Reported measurements

composition & method & band gap [eV] \\
\hline
GaAs0.822Bi0.178 (F-43m, film, optical absorption edge, 300 K) & experiment & 0.5 \\
ZnO (P63mc, film, wurtzite, UV-visible transmittance and reflectance, 300 K) & experiment & 3.3 \\
HfNiSn (F-43m, roughly, above 200 K, from the activation of conduction, on a single crystal) & experiment & 0.5 \\
Cs3Sb1.48Bi0.52Cl9 (P321, diffuse reflectance) & experiment & 2.8 \\
GaAs0.66Sb0.34 (F-43m, photoluminescence peak, 296 K) & experiment & 0.9 \\
LiNb3O8 (P21/c, powder, diffuse reflectance) & experiment & 3.8 \\
Cu2V2O7 (Fdd2, powder, diffuse reflectance) & experiment & 2.1 \\
K3Sm(AsS4)2 (C2/c, UV/vis/NIR spectroscopy) & experiment & 2.2 \\